{"formula": "HgCr2Se4 (Fd-3m)", "source": "experimental", "Curie-Weiss temperature [K]": 200}
{"formula": "HoCdCu4 (F-43m, from the high-temperature magnetic susceptibility)", "source": "experimental", "Curie-Weiss temperature [K]": -13}
{"formula": "VCl3 (R-3)", "source": "experimental", "Curie-Weiss temperature [K]": -30}
{"formula": "Cu2FeSiS4 (Pmn21, from the magnetic susceptibility, on a polycrystal)", "source": "experimental", "Curie-Weiss temperature [K]": -19.5}
{"formula": "Ag2FeO8RbV2 (P-3, roughly, from the magnetic susceptibility, on a powder)", "source": "experimental", "Curie-Weiss temperature [K]": -20}
{"formula": "TbTaO4 (C2/c, from the magnetic susceptibility, on a polycrystal)", "source": "experimental", "Curie-Weiss temperature [K]": -9.49}
{"formula": "Li2Cu(WO4)2 (P-1, roughly, from the susceptibility above 80 K, on a polycrystal)", "source": "experimental", "Curie-Weiss temperature [K]": -12}
{"formula": "GdN (Fm-3m)", "source": "experimental", "Curie-Weiss temperature [K]": 81}
{"formula": "Tl2Mn2O7 (Fd-3m)", "source": "experimental", "Curie-Weiss temperature [K]": 175}
{"formula": "EuMgSi (Pnma, by magnetic susceptibility, on a polycrystal)", "source": "experimental", "Curie-Weiss temperature [K]": 14.5}
{"formula": "Gd(SiNi)2 (I4/mmm, from a Curie–Weiss fit, on a polycrystal, for Gd)", "source": "experimental", "Curie-Weiss temperature [K]": -7}
{"formula": "CoO6OsSr2 (I4/m, from a Curie–Weiss fit)", "source": "experimental", "Curie-Weiss temperature [K]": -51}
{"formula": "Ca(FeSb3)4 (Im-3, from a fit above 200 K, by magnetic susceptibility, on a powder)", "source": "experimental", "Curie-Weiss temperature [K]": 54}
{"formula": "CeRhGe3 (I4mm, on a polycrystal)", "source": "experimental", "Curie-Weiss temperature [K]": -28}
{"formula": "Ce2PdGa12 (P4/nbm, in the basal plane, from the susceptibility above 100 K, on a single crystal)", "source": "experimental", "Curie-Weiss temperature [K]": -14.8}
{"formula": "UCoO4 (Imma, for Co)", "source": "experimental", "Curie-Weiss temperature [K]": -23}